The accepted value for the energy gap of Cu3NaSn2O6 is 2.2 eV.

NaSc(SeO3)2 has an energy gap of 5.5 eV.

How wide is the energy gap in Na0.5Bi2.5Nb2O9? It's 3.46 eV.

NaBiMoWO8 has a 3.24 eV energy gap.

How wide is the energy gap in Na8Pb2(Ge2S6)2? It's 2.43 eV.

NaInSnS4 is characterized by an energy gap of 2.4 eV.